| Material | Band gap (eV) |
|---|---|
| SrCaTa₂(NO₂)₂ | 2.35 |
| tantalum triselenide (TaSe₃) | 0 |
| Mn₄Ta₂O₉ | 3.5 |
| calcium tantalum oxynitride (CaTaO₂N) | 2.4 |